Bandgap
- Cu3Au: 0 eV
- EuAuSb: 0 eV
- Au0.5Pt0.5: 0 eV
- BeAu: 0 eV
- K2Au4CdS4: 2.79 eV
- RbPAuSe3: 1.95 eV